Reported measurements

AlHO2 (Pmn21, powder): Pressure slope of the covalent O-D bond length in the 74% deuterated crystal, linear fit over 0 to 9.2 GPa (positive: lengthens from 0.996 A) | lab-measured | value 0.57 1e-2 A/GPa